Li₄GeS₄'s band gap is 4.13 eV.

Ag₂BaGeSe₄'s band gap is approximately 1.57 eV.

The band gap in MgGeO₃ amounts to 5.68 eV.

For YGe, the band gap is zero.

Sr0.25Pb1.75GeSe4 is a semiconductor with a band gap of 1.45 eV.

Ge₈Sb₂Te₁₁ ($E_g$ = 0.58 eV) is a semiconductor.